It takes 3.5 eV to lift an electron across the band gap of LiTa₃(Bi₂O₇)₂. Ti0.2Ta0.8S2 has no band gap: it is a metal. The band gap of Ti₇₅Ta₂₅ is 0 eV, as it is metallic. The band gap of copper(II) tantalate (CuTa₂O₆) is around 2.4 eV.